In the laboratory, KBe2BO3F2 (R-3c, powder) shows a bulk modulus of 31 GPa.

In the laboratory, YbAs (Fm-3m, powder, 295 K) shows a bulk modulus of 85 GPa.

In the laboratory, Mg2SiO4 (Fd-3m) shows a bulk modulus of 185 GPa.

In the laboratory, Ir0.70Re0.30 (P63/mmc) shows a bulk modulus of 340 GPa.

In the laboratory, AlN (P63mc, wurtzite) shows a bulk modulus of 208 GPa.

According to lab measurements, Rb2SnBr6 (Fm-3m) has a bulk modulus of 13 GPa.

According to lab measurements, ZnAl2O4 (Fd-3m, powder, normal spinel) has a bulk modulus of 202 GPa.

In the laboratory, Fe0.18Pt0.82 (Fm-3m, fcc disordered solid solution, 300 K) shows a bulk modulus of 266 GPa.

According to lab measurements, MgFe2O4 (Fd-3m, powder, inverse spinel) has a bulk modulus of 182 GPa.